In the laboratory, RhSi (P213) shows a plasma energy of 1.4 eV. According to lab measurements, Ti0.5Nb0.5N (Fm-3m) has a plasma energy of 8.6 eV. According to lab measurements, V (Im-3m, 295 K) has a plasma energy of 4.9 eV. In the laboratory, VSi2 (P6422, from optical constants) shows a plasma energy of 2.8 eV.